Another example is Ca0.999Eu0.001MgSi2O6, with a band gap of around 7.9 eV. CsEuCl3 has a band gap of 2.91 eV.